compound	value (lab-measured) [muB/nm2]
CrSBr (Pmmn, film, 4 K): Ordered moment per unit area of one (001) layer of CrSBr in the thick limit, M0, from a fit of the measured magnetization per layer of 1- to 5-layer sheets to M0 (N - 2 epsilon)/N; thinner sheets fall below this value	36.1